## TePb (Fm-3m, 77 K): Hydrostatic pressure coefficient dEg/dP of the PbTe band gap at 77 K (negative: the gap narrows under compression; uncertainty 0.2)
Measured results
value: -7.4 10^-6 eV/bar